Measured properties

## BaSO4 (Pnma)
Measured results
elastic constant C66: 28 GPa

## Bi2Ga4O9 (Pbam, 295 K)
Measured results
elastic constant C66: 77 GPa

## TlInSe2 (I4/mcm)
Measured results
elastic constant C66: 11 GPa

## YNi2B2C (I4/mmm, 300 K)
Measured results
elastic constant C66: 143 GPa

## GaSe (P-6m2)
Measured results
elastic constant C66: 35 GPa

## Bi (R-3m, at 290 K, by ultrasonic pulse echo overlap, on a single crystal)
Measured results
elastic constant C66: 19 GPa

## MgF2 (P42/mnm, 300 K)
Measured results
elastic constant C66: 96 GPa

## ZnP2 (P43212, by ultrasound, on a single crystal)
Measured results
elastic constant C66: 52 GPa

## Zn4Si2H4O10 (Imm2, orthorhombic hemimorphite)
Measured results
elastic constant C66: 26 GPa

## CrB2 (P6/mmm, 300 K)
Measured results
elastic constant C66: 233 GPa

## Bi2Fe4O9 (Pbam, 295 K)
Measured results
elastic constant C66: 64 GPa